GeS0.79Se0.21 is a semiconductor whose band gap is about 1.49 eV.

Take the band gap of GeSe to be about 1.16 eV.

Ag₂SeO₃ ($E_g$ = 3.72 eV) is a wide-gap material.

ZrSe₂ is a semiconductor with a band gap of 1.2 eV.

Cs₂HgSe₂ possesses a band gap of about 2.9 eV.

The band gap in RbCuZrSe₃ amounts to approximately 0.95 eV.